Consider ZrGeTe4, which has a band gap of around 0.5 eV. Palladium monotelluride (PdTe) is a metal, with no band gap. What is the band gap of Cd0.89Mn0.11Te? It is 1.75 eV. For Pb0.8Sn0.2Te, the band gap is around 0.2 eV. AgPbBiTe3 is characterized by a band gap of 0.28 eV. What is the band gap of Cd5Te4Se? It is 1.43 eV. AgIn5Te8 (alloy) is a semiconductor whose band gap is around 0.99 eV. Ga2Se1.2Te1.8 is known to have a band gap of about 1.3 eV. Hg3Te2Cl2 is characterized by a band gap of about 2.63 eV. For SiBiTe3, E_g = 0.25 eV.